Experimental results

InH3C2O5 (I-42d, 298 K) by measurement -> unit cell a = 12.42 Å, c = 6.084 Å, 10.66 Å³ per atom
Nd2Ru2O7 (Fd-3m, powder, cubic pyrochlore) by measurement -> unit cell a = 10.339 Å
ThSiO4 (I41/amd) by measurement -> unit cell a = 7.142 Å, c = 6.327 Å, 13.45 Å³ per atom
Mg21Zn25 (R-3c, 293 K) by measurement -> unit cell a = 25.776 Å, c = 8.762 Å, 18.27 Å³ per atom